| composition | Curie temperature [K], experimental |
|---|---|
| YFe2 (Fd-3m) | 545 |
| NiCr2O4 (I41/amd, by SQUID magnetometry, on a powder) | 65 |
| ErCrO4 (I41/amd) | 15 |
| FeSiTb (P4/nmm, of the Tb moments, from magnetisation measurements, for Tb) | 110 |
| MnSbPt (F-43m, by SQUID magnetometry, on a single crystal) | 560 |
| DyInPt (P-62m, from the specific heat's onset, on a single crystal) | 26.5 |
| Ni3S4 (Fd-3m, roughly) | 20 |
| LiFe5O8 (P4332) | 943 |
| AlVCo2 (Fm-3m, in a sample with structural defects, from magnetisation against temperature, on an annealed ingot) | 337 |
| CoCr2O4 (Fd-3m, from the heat capacity, on a polycrystal) | 94 |
| Eu2H6Ru (Fm-3m, of the Eu moments, for Eu) | 28 |
| PdPrSi (P21/c, from the magnetic susceptibility) | 5 |
| Ba3NdRu2O9 (C2/c, of the Nd moments, by neutron diffraction, on a powder, for Nd) | 24 |
| GdRh (Pm-3m) | 22 |
| Pr5Si3 (I4/mcm, by magnetisation and heat capacity, on a single crystal) | 43 |
| MnNiO3 (R-3) | 437 |
| GdPd (Cmcm, from the heat capacity) | 40 |
| EuFe2P2 (I4/mmm, of the Eu moments, from an Arrott plot of magnetisation, on a polycrystal, for Eu) | 29 |
| UPS (P4/nmm, by magnetic susceptibility, on a single crystal) | 118 |
| ErB4Rh4 (P42/nmc, roughly) | 0.9 |
| HgCr2Se4 (Fd-3m, by neutron depolarisation imaging, on a single crystal) | 105 |
| NdRu4Sb12 (Im-3, of the Nd moments, for Nd) | 1.3 |
| Sr4Ru3O10 (Cmce, by magnetisation measurements) | 105 |
| Gd7Pd3 (P63mc, from magnetisation against temperature) | 336 |
| GdZn (Pm-3m, from modified Arrott plots, on a polycrystal) | 268.5 |
| Ce5NiPb3 (P63/mcm, of the Ce moments, for Ce) | 48 |
| EuGeAu (Imm2, by magnetic susceptibility) | 34 |
| Cr2S3 (R-3, roughly) | 120 |
| PrGa (Cmcm) | 36 |
| NpOs2 (Fd-3m) | 7.5 |
| PrMnSi2 (Cmcm, of the Mn moments, by magnetic measurements, on a polycrystal, for Mn) | 434 |
| CrSiTe3 (R-3, by neutron diffraction, on a single crystal) | 33.2 |